PrAu₂Si₂ is a metal ($E_g$ = 0 eV).

What is the bandgap of Po? It has none, as it is a metal.

Pd₄Se has a bandgap of 0 eV. It is a metal.

For La₃Pd₄Si₄, the bandgap is zero.